[measured] La2Mn2Se2O3 (I4/mmm, at 6 K, by neutron powder diffraction, for Mn): ordered moment = 4.15 μB
[measured] TbAgSb2 (P4/nmm, powder, for Tb): ordered moment = 7.55 μB
[measured] CeRhGe3 (I4mm, powder, for Ce): ordered moment = 0.45 μB
[measured] YCo4B (P6/mmm, powder, for Co): ordered moment = 0.6 μB
[measured] SrFe2As2 (Fmmm, orthorhombic antiferromagnetic, for Fe, 10 K): ordered moment = 1.07 μB
[measured] CaFe3O5 (Cmcm, powder, for Fe, 5 K): ordered moment = 4.124 μB
[measured] Mn3Si (Fm-3m, for Mn): ordered moment = 0.19 μB
[measured] FeCr2S4 (Fd-3m, at 4 K, by neutron diffraction, on a powder, for Cr): ordered moment = 2.64 μB
[measured] ErFeO3 (Pnma, powder, for Fe, 43 K): ordered moment = 4.62 μB
[measured] Sr2Nd(FeO3)3 (C2/c, for Fe, 5 K): ordered moment = 3.32 μB
[measured] Ba2MnMoO6 (Fm-3m, powder, for Mn, 1.5 K): ordered moment = 3.87 μB
[measured] CeMnGe (P4/nmm, powder, for Mn, 2 K): ordered moment = 3.15 μB